| Crystal | Gap (eV) |
|---|---|
| TiBe2 | 0 |
| BeAl2O4 | 9.0 |
| ThBe13 | 0 |
| CrBe12 | 0 |
| CsBe2BO3F2 | 8.23 |
| NbBe2 | 0 |